Forbidden gap
- dimanganese phosphide (Mn2P): 0 eV
- Co2MnGe: 0 eV
- manganese silicon nitride (MnSiN2): 3.5 eV
- Mn2Ga2S5: 1.58 eV
- manganese monotelluride (MnTe): 1.3 eV
- lutetium manganite (LuMnO3): 1.1 eV
- BiMn2O5: 1.2 eV
- Yb(MnSb)2: 0.4 eV
- MnZn(GeN2)2: 2.6 eV
- DyMn2O5: 1.78 eV